Bi4Br3IO4 is known to have a bandgap of around 2.02 eV. The bandgap of MnV2O6 is about 1.31 eV. Pb2WO5 (C2/m)'s bandgap is 3.9 eV. SrBi2Nb2O9 (Eg = 3.43 eV) is a wide-gap material.